Bandgap
- BaCo2Al9: 0 eV
- SrCo2Al9: 0 eV
- CoP2: 0.34 eV
- Co(SiP)3: 1.46 eV